The band gap in CsVO3 amounts to 3.1 eV. For CsB3O5, the band gap is 7.42 eV.